CuAu (Imma) was studied experimentally, and its order-disorder temperature equals 683 K.